U3Ni3Sn4 (I-43d, cubic Y3Au3Sb4-type, 296 K) by measurement -> unit cell a = 9.357 Å
Zr2V3Al (P63/mmc, 295 K) by measurement -> unit cell a = 5.279 Å, c = 8.655 Å
KPrTe4 (P4/nbm) by measurement -> unit cell a = 6.919 Å, c = 8.746 Å, 34.89 Å³ per atom
C18H22Al2O4Se2 (P-1, 163 K) by measurement -> unit cell a = 7.582 Å, b = 7.859 Å, c = 9.786 Å
CuAsS (Pnma) by measurement -> unit cell a = 11.356 Å, b = 3.754 Å, c = 5.453 Å, 19.37 Å³ per atom
CuAgS (Pmc21, 13 K) by measurement -> unit cell a = 4.043 Å, b = 6.591 Å, c = 7.915 Å, 17.58 Å³ per atom
Ni3V2O8 (Cmce, powder, orthorhombic kagome staircase, Cmca setting, 300 K) by measurement -> unit cell a = 5.928 Å, b = 11.384 Å, c = 8.241 Å
(Ta0.09Ti0.91)3AlC2 (P63/mmc) by measurement -> unit cell a = 3.086 Å, c = 18.584 Å
H9C6SN3O5 (P21/c, 290 K) by measurement -> unit cell 9.46 Å³ per atom
ErFe6Ge6 (P6/mmm, 293 K) by measurement -> unit cell a = 5.106 Å
Fe2P3H3O9 (P63/m, 293 K) by measurement -> unit cell a = 8.02 Å, c = 7.37 Å, 12.07 Å³ per atom
Sr2CdGe2S6O (P-421m, 296 K) by measurement -> unit cell a = 9.608 Å